[experimental] Kr (Fm-3m): Axial ratio c/a of hcp krypton coexisting with fcc at about 100 GPa (ideal close packing, as in fcc, is 1.633): value = 1.631 1
[experimental] ZnGeP2 (I-42d, film): Tetragonal axial ratio c/a of partly Zn/Ge-disordered ZnGeP2 with measured long-range order parameter S = 0.51 (S = 1 fully ordered chalcopyrite, c/a about 1.96; S = 0 random cations, c/a = 2): value = 1.963 1
[experimental] MnS2 (Pa-3): Logarithmic slope of the antiferromagnetic Néel temperature of MnS2 with volume, d(log TN)/d(log V), under pressures up to 5.3 GPa (all-round compression, not uniaxial stress; negative means TN rises as the volume shrinks): value = -6.6 1
[experimental] CoCO3 (R-3c, 3 K): Ratio of orbital to spin angular momentum, l/s (twice the ratio of orbital to spin magnetic moment), of Co in the canted antiferromagnetic state of CoCO3 at 3 K in a 0.4 T basal-plane field, from x-ray magnetic circular dichroism (uncertainty 0.1): value = 0.5 1
[experimental] BaTiO3 (P63/mmc, 6-layer polytype, powder): Fraction of the Fe atoms that sit on the face-sharing Ti(2) site (2/3 would be random) in 6H BaTiO3 with 10% of Ti replaced by Fe, fired at 1250 C: value = 0.51 1
[experimental] GaSb (F-43m): Factor by which the electron mobility of n-type GaSb is lower in the X valleys (the conduction-band edge near 50 kbar) than in the Gamma valley (the edge at zero pressure), mu_Gamma/mu_X, from a three-valley fit to resistivity measured to 50 kbar; printed as the inverse ratio, 1/32: value = 32 1
[experimental] BaCa(CO3)2 (P21/m, barytocalcite, monoclinic, 300 K): B0', third-order Birch-Murnaghan: value = 5 1
[experimental] N2 (Pa-3, 8 K): Mode Grüneisen parameter, -dln(frequency)/dln(volume), of the Eg libron of solid α-N2 at 8 K (positive: the frequency rises on compression); uncertainty ±0.12: value = 2.09 1
[experimental] SrTiO3 (Pm-3m, powder, 2.5 K): Field-induced magnetisation per Fe at 2.5 K in SrTiO3 with 2% of Ti replaced by Fe, as a fraction of the Brillouin curve of a free Fe3+ ion (J = 5/2); the sample shows no magnetic order at 2.5 K: value = 0.64 1
[experimental] SiC (F-43m, powder, zinc-blende (B3, 3C), 300 K): K0', 3rd-order Birch-Murnaghan with thermal-pressure model fit of P-V-T data: value = 5.2 1
[experimental] HoNbO4 (C2/c, powder, fergusonite, monoclinic, 300 K): B0', quasi-hydrostatic data below 10 GPa: value = 4.2 1
[experimental] Ta (Im-3m, 295 K): Electrical resistance of tantalum at room temperature under a nominal pressure of 100,000 kg/cm2 (9.8 GPa on Bridgman's 1952 scale), as the ratio R/R0 to its resistance at 1 atm (below 1 means pressure lowers it; resistance, not corrected to resistivity): value = 0.882 1
[experimental] Sr2RuO4 (I4/mmm, polycrystal, 20 K): Local distortion at a dilute Cd atom (under 1 ppm) on the Ru site of Sr2RuO4: asymmetry parameter eta of the electric-field gradient at 111Cd at 20 K (0 means axial symmetry; the non-zero value is ascribed to a dynamic, short-range lattice distortion): value = 0.3 1
[experimental] Mo (Im-3m, powder, 300 K): Pressure derivative of the bulk modulus K0' = dK/dP at zero pressure, from a third-order Birch-Murnaghan fit to the volume of bcc Mo compressed to 80 GPa at 300 K (fitted with K0 = 273 GPa; positive means stiffening under pressure): value = 3.6 1
[experimental] Fe4Nb2O9 (P-3c1, powder, trigonal, corundum-derived, 300 K): B', third-order Birch-Murnaghan: value = 5.4 1
[experimental] U3Si (Pm-3m): Axial ratio c/a of tetragonal U3Si (I4/mcm, 16-atom cell); the undistorted cubic Pm-3m structure has c/a = 1.414 in the same cell, so a larger value means elongation along c: value = 1.44 1
[experimental] Pd (Fm-3m, nanostructure): Ratio of the surface energy of the Pd {111} face to that of the {001} face, from the equilibrium shape of crystals annealed at 450 °C or above (below 1 means {111} is lower in energy; uncertainty ±0.02): value = 0.77 1
[experimental] GaN (P63mc, film): g factor, with the field along c, of the spin S = 5/2 of isolated Fe3+ on the Ga site in GaN with under 0.4% Fe (+/-0.002; the ion's full moment is g times S Bohr magnetons): value = 2.009 1
[experimental] SnSe (Pnma, powder, GeS-type orthorhombic (Phase I), 300 K): B', third-order Birch-Murnaghan: value = 4.31 1
[experimental] HfGeO4 (I41/a, powder): Pressure derivative B0' = dB/dP of the isothermal bulk modulus, from the scheelite cell's volume against pressure up to 19.0 GPa, fitted with B0 = 242 GPa (positive: the crystal stiffens as it is compressed): value = 4.8 1
[experimental] GeRh (Pnma, polycrystal, the setting): Fractional coordinate u of Ge on site 4a (u,u,u) in RhGe after the change from Pnma to the B20 (P2_13) structure, at room temperature and ambient pressure, in the setting where Rh has u near 0.13: value = 0.83368 1
[experimental] MnF2 (P42/mnm, in the basal plane, 4.2 K): g factor perpendicular to the c axis of an Fe2+ impurity on the Mn site of MnF2, from its hyperfine interaction in applied fields above the spin-flop field at 4.2 K; the spin-only value is 2: value = 2.13 1
[experimental] Rh0.5Pd0.5 (Fm-3m, fcc solid solution, 300 K): B0', third-order Birch-Murnaghan fit: value = 5 1
[experimental] Mg0.8Fe0.2O (Fm-3m, cubic B1 (rocksalt), high-spin, 300 K): KT0' from Birch-Murnaghan fit below 40 GPa: value = 4.4 1